The band gap in BaMn2Sb2 amounts to around 0.41 eV.

What is the band gap of BaMgF4? It is about 9.5 eV.

The valence and conduction bands of BaMg3SiN4 are separated by about 4.0 eV.

Ag2BaGeS4 is known to have a band gap of 2.12 eV.